Gadolinium orthoaluminate (GdAlO3)'s band gap is approximately 7.08 eV.

FeGa2.634Al0.366 (E_g = 0.4 eV) is a narrow-gap material.

NaAl(MoO4)2 is known to have a band gap of 4.5 eV.

The band gap in Al2O3 (sapphire) amounts to 9.0 eV.

What is the band gap of Co2CrAl? It has none, as it is a metal.

PrTi2Al20 is a metal (E_g = 0 eV).

(Al0.11Ga0.89)2O3 has a band gap of 4.88 eV.

Ta2AlC is metallic, so its band gap is 0 eV.

Si2Al4O4N4 exhibits a band gap of approximately 5.0 eV.

Aluminum nitride is an insulator whose band gap is about 6.2 eV.